CuLa3GeSe7 possesses a forbidden gap of approximately 2.0 eV.

La5Ge3 is a metal (Eg = 0 eV).

ZnLa2Se4 is a semiconductor. Its forbidden gap is approximately 1.86 eV.

How wide is the forbidden gap in krypton (Kr)? It's 11.61 eV.

Take the forbidden gap of K7NbAs4 to be about 1.8 eV.

KBiSe2 (alloy) is characterized by a forbidden gap of 0.84 eV.